Experimental results

Sn (Fd-3m, at low temperatures, by magnetoreflection) was studied experimentally, and its gap (negative if inverted) equals -0.413 eV.